Table 5. Bandgap of some solids
Material	E_g (eV)
Y3Sc2Al3O12	6.0
Re24Sc5	0
Sc2S3	2.8
ScRuSi	0